GeAs exhibits a forbidden gap of approximately 0.8 eV. $E_g$(PrZnAsO) = 1.9 eV. The forbidden gap in OsAs2 amounts to 0.9 eV. The forbidden gap of BaRu2As2 is 0 eV, as it is metallic. For AsI3, the forbidden gap is about 2.08 eV. What is the forbidden gap of Pb19As26S58? It is 1.59 eV. As0.72P0.28 is known to have a forbidden gap of around 0.17 eV. For RbZn4As3, $E_g$ = 0.58 eV. Cs3BAs2 ($E_g$ = 1.8 eV) is a semiconductor. For Yb2Ni12As7, the forbidden gap is zero.